Values from experiment

compound & method & value [1e-3 1/kbar] \\
\hline
HgI (I4/mmm, 295 K): Relative frequency shift (1/ν)dν/dP of the A1g Hg-Hg stretching mode at 113 cm-1 of Hg2I2 per kbar of hydrostatic pressure, in the tetragonal phase below 9 kbar at room temperature (positive: stiffens on compression) & experiment & 3.8 \\